What is the energy gap of boron thiophosphate? It is about 3.3 eV.

GaP0.8As0.2 exhibits an energy gap of approximately 2.2 eV.

Cobalt diphosphide (CoP₂) is a narrow-gap material with an energy gap of around 0.34 eV.

E_g(As0.41P0.59) = 0.19 eV.

Iridium diphosphide is known to have an energy gap of 1.1 eV.

NaOsO₃ is a narrow-gap material with an energy gap of 0.1 eV.